Sr₂GaNbO₆ is a wide-gap material. Its band gap is approximately 3.8 eV. It takes 1.0 eV to lift an electron across the band gap of PrMnO₃.